## MnSe (Fm-3m, polycrystal): Solubility of Fe in rock-salt MnSe, given as the lowest Mn fraction x at which Fe(1-x)Mn(x)Se is single-phase cubic after reaction at 650 °C and furnace cooling (0.8 means 20% of Mn replaced by Fe; with more Fe a NiAs-type phase is also present)
Measured results
value: 0.8 Mn fraction of the cation sites